Laboratory data

formula	unit cell (lab-measured)
Mn3Al2Si3O12 (Ia-3d, 103 K)	a = 11.604 Å, 9.77 Å³ per atom
NaNbO2 (P63/mmc)	a = 2.955 Å, c = 11.647 Å, 11.01 Å³ per atom
H7C6NO2 (R-3, 90 K)	a = 24.919 Å, c = 5.254 Å, 9.81 Å³ per atom
UMn2 (Fd-3m)	a = 7.163 Å, 15.31 Å³ per atom
CaCrO3 (Pnma, powder)	b = 7.494 Å
MnPtF6 (R-3)	a = 5.09 Å, c = 14.23 Å
LaMnSbO (P4/nmm, powder, 272 K)	a = 4.247 Å
C14H12Br4 (P-1, 100 K)	a = 6.614 Å, b = 7.177 Å, c = 8.776 Å
Ba3In2Cl2O5 (I4/mmm)	a = 4.236 Å, c = 24.929 Å, 18.64 Å³ per atom
C3H5N3O4 (Cc, 173 K)	a = 3.622 Å, b = 17.385 Å, c = 9.026 Å
NbBr5 (P-1, 215 K)	30.28 Å³ per atom
LaCuTeO (P4/nmm, 153 K)	a = 4.178 Å